Reported measurements

| compound | unit cell, measured |
|---|---|
| Cs2NbCuSe4 (Fddd, 293 K) | a = 5.804 Å, b = 14.486 Å, c = 25.418 Å |
| Sb2O3 (Pccn, powder, valentinite (orthorhombic), 300 K) | a = 4.917 Å, b = 12.478 Å, c = 5.414 Å |
| GdFeO3 (Pnma) | a = 5.609 Å, b = 7.669 Å, c = 5.349 Å, 11.50 Å³ per atom |
| NaZr2ZnF11 (C2/m, 293 K) | 13.96 Å³ per atom |
| PrLuSe3 (Cmcm, 193 K) | a = 4.005 Å, b = 12.996 Å, c = 9.865 Å |
| Si (Ia-3, powder) | a = 6.636 Å |
| Sr0.8La0.2FeO2.934 (Pm-3m) | a = 3.873 Å |
| Zn3Ag (P63/mmc) | a = 2.823 Å, c = 4.441 Å |
| DyGaO3 (Pnma, 293 K) | a = 5.526 Å, b = 7.545 Å, c = 5.277 Å |
| RbScS2 (R-3m, 293 K) | a = 3.83 Å, c = 22.656 Å, 23.98 Å³ per atom |
| GaSe (R3m, 3-layer polytype) | a = 3.755 Å, c = 23.92 Å |
| RbC6Br4O2 (P212121, 100 K) | a = 4.334 Å, b = 13.578 Å, c = 17.401 Å, 19.69 Å³ per atom |
| Fe3O4 (Fd-3m) | a = 8.396 Å, 10.57 Å³ per atom |
| KRuF6 (R-3, powder) | c = 7.414 Å |
| SrNi2P4 (Fddd, 90 K) | a = 5.193 Å, b = 9.56 Å, c = 18.958 Å |
| Gd4CdPt (F-43m, powder) | a = 13.79 Å |
| Ba3Pb5 (Cmcm) | a = 11.154 Å, b = 9.049 Å, c = 11.37 Å |
| K3Hg3S2Cl5O6 (Pnma) | a = 22.158 Å, b = 5.974 Å, c = 12.249 Å |
| Rb2Hg2PdCl8 (C2/m) | 27.85 Å³ per atom |
| BaRuO3 (P63/mmc, 6-layer polytype, powder) | a = 5.716 Å, c = 14.057 Å |
| C18H16N2O4 (P-1, 293 K) | a = 5.741 Å, b = 8.219 Å, c = 8.838 Å |
| FeTe (P4/nmm, powder, 300 K) | a = 3.821 Å, c = 6.285 Å |
| CaH4C4O6 (C2221, 293 K) | a = 7.618 Å, b = 9.945 Å, c = 7.219 Å, 9.12 Å³ per atom |
| CsTbS2 (R-3m) | a = 4.102 Å, c = 24.004 Å |